Experimental results

Zr3Ni3Sb4 (I-43d, 300 K) by measurement -> thermal conductivity 4.588 W/(m K)
KAg3Se2 (C2/m, 295 K) by measurement -> thermal conductivity 0.4 W/(m K)
AgInSe2 (I-42d, polycrystal, 300 K) by measurement -> thermal conductivity 0.99 W/(m K)
Bi2Te3 (R-3m, 300 K) by measurement -> thermal conductivity 1.7 W/(m K)
SnSe (Pnma, polycrystal, 95% dense, subtracted, 300 K) by measurement -> thermal conductivity 0.74 W/(m K)
LiInSe2 (Pna21, 295 K) by measurement -> thermal conductivity 4.9 W/(m K)
ZrCoBi (F-43m, polycrystal, subtracted, 295 K) by measurement -> thermal conductivity 9 W/(m K)
PbGa6Te10 (P3221, 298 K) by measurement -> thermal conductivity 0.52 W/(m K)
ZnO (P63mc, 300 K) by measurement -> thermal conductivity 54 W/(m K)
Ga2Ru (Fddd, polycrystal, 95% dense, 295 K) by measurement -> thermal conductivity 7 W/(m K)
CuGaTe2 (I-42d, polycrystal, 295 K) by measurement -> thermal conductivity 8 W/(m K)
LaAlO3 (R-3c, 295 K) by measurement -> thermal conductivity 9 W/(m K)
SiC (P63mc, 4-layer polytype, along c, 295 K) by measurement -> thermal conductivity 324 W/(m K)
Ba0.999La0.001F2.001 (Fm-3m, 300 K) by measurement -> thermal conductivity 6.2 W/(m K)
Cd0.89Zn0.11Te (F-43m, 295 K) by measurement -> thermal conductivity 2.856 W/(m K)
Cr2O3 (R-3c, 300 K) by measurement -> thermal conductivity 13 W/(m K)
LuPO4 (I41/amd, polycrystal, 98% dense, 293 K) by measurement -> thermal conductivity 11.97 W/(m K)
Fe1.92Mg0.08SiO4 (Pnma, 295 K) by measurement -> thermal conductivity 3.16 W/(m K)
AlAs (F-43m, 300 K) by measurement -> thermal conductivity 91 W/(m K)
BiAgOSe (P4/nmm, polycrystal, 90.7% dense, 295 K) by measurement -> thermal conductivity 0.61 W/(m K)
SrF2 (Fm-3m, 295 K) by measurement -> thermal conductivity 9.9 W/(m K)
CrSi2 (P6222, in the basal plane, subtracted, 300 K) by measurement -> thermal conductivity 10.5 W/(m K)
SnSe0.6Te0.4 (Pnma, 295 K) by measurement -> thermal conductivity 0.4 W/(m K)
PbBi4Te7 (P-3m1, along c, subtracted, 295 K) by measurement -> thermal conductivity 0.52 W/(m K)
SnPbS2 (Pnma, along a, 295 K) by measurement -> thermal conductivity 0.65 W/(m K)
Dy2SiO5 (C2/c, polycrystal, 295 K) by measurement -> thermal conductivity 1.02 W/(m K)
ZnGeP2 (I-42d, in the basal plane, 300 K) by measurement -> thermal conductivity 35 W/(m K)
Bi2SeO2 (I4/mmm, in the basal plane, 300 K) by measurement -> thermal conductivity 1.74 W/(m K)
Pb1.02Se (Fm-3m, subtracted, 295 K) by measurement -> thermal conductivity 1.68 W/(m K)
CdP2 (P43212, 300 K) by measurement -> thermal conductivity 15 W/(m K)
AlN (P63mc, 295 K) by measurement -> thermal conductivity 316 W/(m K)
LuNi0.88Co0.12Sb (F-43m, subtracted, 300 K) by measurement -> thermal conductivity 3.4 W/(m K)